LaOMnAs
Band-gap energy: 1.07 eV

In0.99Ga0.01As
Band-gap energy: 0.41 eV

InAs0.4Sb0.6
Band-gap energy: 0.1 eV

LaIrAs
Band-gap energy: 0 eV

NdZnAsO
Band-gap energy: 1.9 eV

Ca5As2(NH)2
Band-gap energy: 2.01 eV